The valence and conduction bands of PbBi₂O₆ are separated by 1.92 eV.

GePb₄Se₅ exhibits a band gap of around 0.35 eV.